Consider aluminum fluoride (AlF3), which has a band gap of 11.0 eV.

Hg3NbF6 is metallic, so its band gap is 0 eV.

Eg(indium fluoride (InF3)) = 8.2 eV.

LaS0.513Se0.487F is characterized by a band gap of 2.35 eV.

The band gap of C28H20F4N6 is 0.81 eV.

Take the band gap of barium fluorobromide (BaBrF) to be 8.3 eV.